RbGeBr3 is a semiconductor whose band gap is 2.74 eV.

RbOs2O6 is a metal, with no band gap.

It takes 8.18 eV to lift an electron across the band gap of RbBe2BO3F2.

Rb2Hg6S7 is known to have a band gap of 1.55 eV.